LaRuSn₃ is a metal (Eg = 0 eV). What is the band gap of Sn (white)? It has none, as it is a metal. For Li₂SnTeO₆, the band gap is around 4.0 eV. AuSn₂ is a metal, with no band gap.